Si (Fd-3m, film): Raman strain-shift coefficient of the Si-Si optical phonon in biaxially strained Si: change in wavenumber per unit in-plane strain (tensile strain positive; negative means the mode softens under tension, by 7.84 cm-1 per 1%) | lab-measured | value -784 cm-1 per unit strain